lithium indium ditelluride (LiInTe2)
Band gap: 1.5 eV

InGaZn9O12
Band gap: 3.02 eV

Ga0.75In0.25Sb
Band gap: 0.5 eV

copper indium selenide
Band gap: 1.02 eV

GaInO3
Band gap: 3.3 eV

URhIn5
Band gap: 0 eV

Pd2HfIn
Band gap: 0 eV

Al0.44In0.56P
Band gap: 2.33 eV

Tl2In2SeS3
Band gap: 2.19 eV

CuIn0.88Ga0.12Se2
Band gap: 1.02 eV